ZnAl2Se4 has a 3.5 eV band gap.

Take the band gap of ZnAs to be 0.9 eV.

The conduction band of BaLa2ZnO5 lies 4.7 eV above its valence band.

How wide is the band gap in Cd0.9716Zn0.0284Te? It's approximately 1.53 eV.

The band gap of EuZn2Sb2 (0.45 eV) is narrower than that of Zn3As2 (0.93 eV).